| composition | refractive index, experimental |
|---|---|
| KCuCl3 (P21/c, at 589 nm, least principal value) | 1.653 |
| BiOBr (P4/nmm, nanostructure, at 1550 nm, layered BiOBr, in the basal plane) | 2.2 |